CaPtAs is metallic, so its energy gap is 0 eV. For GePtYb, the energy gap is zero. La₃Pt₄ is metallic, so its energy gap is 0 eV. Pr₃IrO₇ has a 0.5 eV energy gap. The valence and conduction bands of PrCrO₃ are separated by 3.2 eV. The valence and conduction bands of Pr₄Se₃O₄ are separated by 1.87 eV. The energy gap of PrMo₆Se₈ is 0 eV, as it is metallic. The energy gap of CsZnPrTe₃ is 2.12 eV. PrPt₂B₂C has no energy gap: it is a metal. BaPrCuS₃ has an energy gap of 2.1 eV.